CuAuSe4 is a semiconductor whose forbidden gap is approximately 0.52 eV.

Take the forbidden gap of Cs4CuSb2Cl12 to be approximately 1.0 eV.

YCu2 is a metal, with no forbidden gap.

Cu0.59Ga0.575Ge0.42S2 has a forbidden gap of 2.41 eV.

Cu2PbO2 exhibits a forbidden gap of 1.7 eV.

Cu2MnGeS4's forbidden gap is 2.21 eV.